The band gap of LuB2Ru3 is 0 eV, as it is metallic. Going from Ca2BN2Cl to InBO3, the band gap rises from 3.99 eV to 5.3 eV. Cr2B5 is a metal, with no band gap.